Values from experiment

By experiment, one obtains for TiN (Fm-3m, elastic) a Debye temperature of 924 K.
Measurements on Re7B3 (P63mc, hexagonal non-centrosymmetric P63mc, calorimetric) yield a Debye temperature of 359 K.
Measurements on Zn (P63/mmc) yield a Debye temperature of 329 K.
Measurements on Mo0.6Re0.4 (Im-3m, calorimetric) yield a Debye temperature of 340 K.
By experiment, one obtains for Ti3Ir (Pm-3n, calorimetric) a Debye temperature of 238 K.
By experiment, one obtains for Au0.35Pd0.65Te2 (P-3m1, calorimetric) a Debye temperature of 187 K.
Measurements on Au2Pb (Pbcn, orthorhombic distorted Laves phase, calorimetric) yield a Debye temperature of 139.6 K.
By experiment, one obtains for Cu (Fm-3m) a Debye temperature of 343 K.
By experiment, one obtains for LaCuGe (P6/mmm, calorimetric) a Debye temperature of 231 K.
Measurements on Co (P63/mmc) yield a Debye temperature of 460 K.
Measurements on Co6Mo6C (Fd-3m, calorimetric) yield a Debye temperature of 481 K.
Measurements on Ag3Zn2SbO6 (C2/m, powder, monoclinic honeycomb delafossite, calorimetric) yield a Debye temperature of 285 K.